| Crystal | Band gap (eV) |
|---|---|
| Sb0.4Bi0.6SeI | 1.34 |
| Bi₅O₇I | 2.59 |